Tl₄CdI₆ is a semiconductor with a band gap of approximately 2.8 eV. With a band gap of around 2.03 eV, TlDyP₂Se₆ is a semiconductor. RbTiPO₅ has a wider band gap (3.35 eV) than KTiAsO₅ (3.29 eV). Ti₂InC has no band gap: it is a metal. For Ti0.875V0.125O2, the band gap is about 2.59 eV.